| Material | $E_g$ (eV) |
|---|---|
| Ga0.6In1.4Se3 | 2.09 |
| Nb3Se12I | 0.2 |
| LaFS0.25Se0.75 | 2.28 |
| Zn0.25Mn0.75Ga2Se4 | 2.52 |